Reported measurements

formula	value (experimental) [cm3/mol]
N2 (P63/mmc): Size of the jump in molar volume (per mole of N2) at the zero-pressure transition between cubic alpha-N2 (Pa-3, also described as P2_13) and hexagonal beta-N2 (P6_3/mmc), beta being the less dense; from the measured pressure slope of the phase boundary and the Clausius-Clapeyron relation	0.311
PbF2 (Pnma): Formation volume of anion Frenkel pairs (an F vacancy plus an F interstitial, vacancy site not resolved) in orthorhombic alpha-PbF2, per mole of pairs, from the pressure dependence of ionic conductivity; positive means that the crystal expands (about 0.25 of the molar volume)	7